Measured properties

compound, source, unit cell
"Y2Au (Pnma, 293 K)", lab-measured, "a = 7.115 Å, b = 4.933 Å, c = 8.908 Å, 26.05 Å³ per atom"
TiPo (P63/mmc), lab-measured, "a = 3.992 Å, c = 6.569 Å"
"LiCaFeF6 (P-31c, powder)", lab-measured, "a = 5.13 Å, c = 9.777 Å"
"C11H7Cl3N2O (P-1, 294 K)", lab-measured, 12.67 Å³ per atom
"La0.94Ru3B2 (P6/mmm, 295 K)", lab-measured, "a = 5.583 Å, c = 3.028 Å"
MgP4 (P21/c), lab-measured, "a = 5.144 Å, b = 5.085 Å, c = 7.526 Å"
"Y2Al3Si2 (C2/m, 293 K)", lab-measured, 19.11 Å³ per atom
KNaFeSi4O10 (P-1), lab-measured, 13.89 Å³ per atom
Nb0.97Ni0.03B2 (P6/mmm), lab-measured, "a = 3.099 Å, c = 3.238 Å"
"CePdSb (P63mc, hexagonal, ordered puckered Pd/Sb layers, 300 K)", lab-measured, "a = 4.607 Å, c = 7.937 Å"
"Ti2H5C3N2F9 (P21/c, 200 K)", lab-measured, 11.88 Å³ per atom
SmPO4 (P21/c), lab-measured, 11.85 Å³ per atom
Ba3SiS5 (Pnma), lab-measured, "a = 12.121 Å, b = 9.527 Å, c = 8.553 Å, 27.44 Å³ per atom"
"C9H4Cl3IO (P-1, 296 K)", lab-measured, "a = 4.266 Å, b = 10.494 Å, c = 13.381 Å"
"BaCoF4 (Cmc21, 296 K)", lab-measured, "a = 4.217 Å, b = 14.657 Å, c = 5.866 Å, 15.11 Å³ per atom"
InTe0.67As0.33 (Fm-3m), lab-measured, a = 5.98 Å
"C7H6ClN3O4S2 (P1, 130 K)", lab-measured, 11.34 Å³ per atom
BiClO (P4/nmm), lab-measured, "a = 3.891 Å, c = 7.369 Å, 18.59 Å³ per atom"
"Rb2SnCl6 (Fm-3m, nanostructure, 295 K)", lab-measured, a = 10.122 Å
"CaSi2 (R-3m, powder, 6R polytype, hexagonal setting)", lab-measured, "a = 3.856 Å, c = 30.652 Å"
"Cu3BPd3 (Fd-3m, 293 K)", lab-measured, "a = 11.136 Å, 12.33 Å³ per atom"
"Eu3B2O6 (R-3c, powder)", lab-measured, "a = 9.069 Å, c = 12.542 Å"
"Ba2BS6 (P21/c, 296 K)", lab-measured, 25.32 Å³ per atom
"Zn0.83Mn0.17Se (F-43m, zinc blende (B3))", lab-measured, a = 5.704 Å